Reported measurements

## Sn0.932Pd2.856Ag0.212 (Pm-3m)
Experimental results
unit cell: a = 3.979 Å